| Crystal | Eg (eV) |
|---|---|
| Ce₃Pt₃Sb₄ | 0.08 |
| Cu₃SbSe₃ | 0.95 |
| KSnSb | 0.54 |
| ScNb(PbO₃)₂ | 3.2 |
| AgScO₂ | 3.8 |
| ScP | 1.1 |